Cs4PbBr6 possesses a bandgap of 3.9 eV. CsPb2Br5 is a wide-gap material with a bandgap of about 3.4 eV.